Reported measurements

La3Ir3O11 (Pn-3) by measurement -> unit cell a = 9.499 Å, 12.60 Å³ per atom
La2Ni1.67Cd (P4/mbm) by measurement -> unit cell a = 7.638 Å, c = 3.873 Å
C6H11O2N (P-1, 293 K) by measurement -> unit cell 8.07 Å³ per atom
SmSF (P4/nmm) by measurement -> unit cell a = 3.884 Å, c = 6.88 Å, 17.29 Å³ per atom
Ca2Ga2GeO7 (P-421m, tetragonal melilite-type) by measurement -> unit cell a = 7.896 Å, c = 5.207 Å
MgTiO3 (R-3, powder, ilmenite-type rhombohedral) by measurement -> unit cell a = 5.055 Å, c = 13.894 Å
RbW3Cl9 (P-3, 298 K) by measurement -> unit cell a = 9.241 Å, c = 8.52 Å, 24.23 Å³ per atom
C5H10N10O2 (P-1, 100 K) by measurement -> unit cell a = 7.296 Å, b = 7.97 Å, c = 10.126 Å
AgHgSeBr (Pbam) by measurement -> unit cell a = 13.34 Å, b = 6.972 Å, c = 4.744 Å
Cu2SnS2.4Se0.6 (Cc) by measurement -> unit cell b = 11.57 Å
C7H7NO8U (P-1, 293 K) by measurement -> unit cell 11.08 Å³ per atom
ZrH12C4S2Cl4 (Cc, 120 K) by measurement -> unit cell 14.42 Å³ per atom
KCdAu3C6N6 (P312, 295 K) by measurement -> unit cell a = 6.858 Å, c = 8.225 Å, 19.70 Å³ per atom
Li2Mg0.333Zr0.333Cl4 (Fd-3m, powder, inverse spinel) by measurement -> unit cell a = 10.372 Å
AuC5S4Cl4 (C2/m) by measurement -> unit cell 24.26 Å³ per atom
EuPtCd (Pnma, powder) by measurement -> unit cell b = 4.364 Å
Ta6Si7Ni16 (Fm-3m, powder) by measurement -> unit cell a = 11.217 Å
LaNi (Cmcm) by measurement -> unit cell a = 3.907 Å, b = 10.81 Å, c = 4.396 Å
InAg3I6O18 (P-1, 296 K) by measurement -> unit cell 15.72 Å³ per atom
Cs2Sn0.9665Te0.0335Cl6 (Fm-3m) by measurement -> unit cell a = 10.391 Å
ReTeS (F-43m) by measurement -> unit cell a = 10.057 Å, 21.19 Å³ per atom
C32H22O2 (P21/c, 100 K) by measurement -> unit cell a = 5.729 Å
TmSi2Pt2 (I4/mmm) by measurement -> unit cell a = 4.12 Å, c = 9.859 Å, 16.73 Å³ per atom
H6C4O (C2/c, 200 K) by measurement -> unit cell 9.19 Å³ per atom
Ca3Al12Rh4 (P63/mmc, 293 K) by measurement -> unit cell a = 8.832 Å, c = 9.533 Å, 16.95 Å³ per atom
RbNdMo2O8 (Pbcn) by measurement -> unit cell a = 5.177 Å, b = 18.729 Å, c = 8.247 Å, 16.66 Å³ per atom
Ge0.5Sn0.5Sb2Te4 (R-3m, 21R layered trigonal, hexagonal setting) by measurement -> unit cell a = 4.271 Å, c = 41.376 Å
C3HCl2 (P-1, 150 K) by measurement -> unit cell 15.66 Å³ per atom
HfAs2 (Pnma) by measurement -> unit cell a = 6.768 Å, b = 3.672 Å, c = 8.934 Å
CrSb2 (Pnnm, polycrystal) by measurement -> unit cell a = 6.034 Å, b = 6.866 Å, c = 3.266 Å
As2Se3 (P21/c) by measurement -> unit cell b = 9.904 Å
H12RuSN4Cl2O2 (Pnma, 100 K) by measurement -> unit cell a = 13.935 Å, b = 7.282 Å, c = 9.285 Å, 10.71 Å³ per atom